Take the energy gap of GdBrH2 to be 2.66 eV.

Another example is SnBr2, with an energy gap of about 3.4 eV.

CsPbBrCl2's energy gap is about 2.88 eV.

The valence and conduction bands of Cs3Bi2Br4.44I4.56 are separated by 2.13 eV.